The accepted value for the bandgap of cesium europium bromide is 2.9 eV. EuErCuSe3 exhibits a bandgap of approximately 1.79 eV. The bandgap of Eu(ZnAs)2 is approximately 1.12 eV. For Eu3Ag2Ge2Se8, $E_g$ = 2.0 eV. Another example is Eu(MgBi)2, with a bandgap of approximately 0.3 eV. Europium monoxide (EuO) is a semiconductor whose bandgap is 1.12 eV.